Measured properties

[measured] RbBiC4S4N4 (P21212): unit cell = a = 7.65 Å, b = 11.24 Å, c = 6.52 Å, 20.0 Å³ per atom
[measured] In2VO5 (Pnma, orthorhombic, 100 K): unit cell = a = 7.25 Å, b = 3.47 Å, c = 14.86 Å
[measured] C7H5BrClNO2 (P1, 298 K): unit cell = 12.9 Å³ per atom
[measured] Sr0.8La0.2FeO2.988 (Pm-3m): unit cell = a = 3.87 Å
[measured] Gd2GeBr2 (R-3m, 3-layer polytype): unit cell = a = 4.14 Å, c = 29.49 Å
[measured] Y5(GeSb)2 (Cmce): unit cell = a = 14.98 Å, b = 7.82 Å, c = 7.9 Å
[measured] Eu (Im-3m, 300 K): unit cell = a = 4.58 Å
[measured] Sr3ZnPtO6 (R-3c, 293 K): unit cell = a = 9.63 Å, c = 11.23 Å, 13.7 Å³ per atom
[measured] C10H8ClO2S (P-1, 150 K): unit cell = 10.7 Å³ per atom
[measured] Ta2AlC (P63/mmc, powder): unit cell = a = 3.08 Å
[measured] Hg2WO4 (C2/c): unit cell = a = 8.73 Å, b = 11.48 Å, c = 4.93 Å
[measured] CH8BN (Pnma, 150 K): unit cell = a = 11.13 Å, b = 6.56 Å, c = 4.92 Å
[measured] PrCd2 (P-3m1): unit cell = a = 5.04 Å, c = 3.44 Å, 25.3 Å³ per atom
[measured] Zr0.85Ti0.15S2.92 (P21/m): unit cell = a = 5.12 Å, b = 3.6 Å, c = 8.99 Å
[measured] AgHgSBr (Pmma): unit cell = a = 9.65 Å, b = 4.66 Å, c = 9.43 Å
[measured] Ba5Si8O21 (C2/c, powder): unit cell = a = 32.76 Å, b = 4.71 Å, c = 13.91 Å
[measured] CuC4N20H12Cl2 (P4nc, 294 K): unit cell = a = 9.51 Å, c = 8.85 Å, 10.3 Å³ per atom
[measured] NaSbTe2 (Fm-3m): unit cell = a = 6.32 Å
[measured] GeP (I4mm, powder): unit cell = a = 3.54 Å, c = 5.58 Å
[measured] Sn2SbS1.8Se0.2I3 (Cmcm): unit cell = a = 4.28 Å, b = 14.08 Å, c = 16.52 Å
[measured] H3CO3 (P21/c, 100 K): unit cell = 8.7 Å³ per atom
[measured] LaOBiS2 (P4/nmm, powder, tetragonal layered, CeOBiS2 type, 300 K): unit cell = a = 4.06 Å, c = 13.86 Å
[measured] Na6Sn2Se7 (C2/c): unit cell = 28.1 Å³ per atom
[measured] K3HS2O8 (C2/c, 100 K): unit cell = 13.9 Å³ per atom